It takes 0.74 eV to lift an electron across the forbidden gap of thallium monoselenide. Sm₄Se₃O₄ is a semiconductor with a forbidden gap of 1.9 eV. For KZrCuSe₃, the forbidden gap is around 0.9 eV. Ba₂ZnCu₂(SeO)₂ has a 2.22 eV forbidden gap.